Researchers measured In2Ni3Se2 (R-3m, polycrystal) and found that its melting point is 1060 K.

When HfC (Fm-3m) is measured, the melting point is 4200 K.